Band gap
- Ba3SiO: 0.62 eV
- BaMn2As2: 0.86 eV